Li₂NiSn₃S₈ exhibits a band gap of around 1.35 eV.

With a band gap of 3.02 eV, LiLa₃GeS₇ is a wide-gap material.

The conduction band of Li0.031Ni0.969O lies 3.84 eV above its valence band.

Li₄WO₅ has a 4.0 eV band gap.

Eg(lithium metavanadate) = 3.1 eV.

Lithium iodide is an insulator. Its band gap is approximately 6.1 eV.

Li0.2Zn0.8Ge1.2Ga0.8N3 (Eg = 3.16 eV) is a wide-gap material.

LiEuPSe₄ has a wider band gap (2.0 eV) than LiCdP (1.3 eV).

LiC₁₂ is a metallic conductor, and has no band gap.